How wide is the band gap in OsAsS? It's 1.3 eV. With a band gap of 1.5 eV, LaZnPO is a semiconductor. The valence and conduction bands of Lu₃Ga₅O₁₂ are separated by 5.53 eV. For Zn₃Ta₂O₈, E_g = 4.5 eV. Ba₃Sc₂Cu₂Se₂O₅ possesses a band gap of 3.09 eV. The valence and conduction bands of Mn₃TeO₆ are separated by 2.6 eV.